The conduction band of K₇TaAs₄ lies 1.8 eV above its valence band.

Cs₂Cr₃As₃ is metallic, so its band gap is 0 eV.

YZnAsO exhibits a band gap of 1.9 eV.

ZnSiAs₂ is a semiconductor. Its band gap is 1.7 eV.

What is the band gap of UAs? It has none, as it is a metal.

LaRh₂As₂ is a metal (Eg = 0 eV).

The band gap of SbAs is 0 eV, as it is metallic.

NaAsS₂'s band gap is approximately 2.23 eV.

The conduction band of Ar lies 14.2 eV above its valence band.

CuAl is metallic, so its band gap is 0 eV.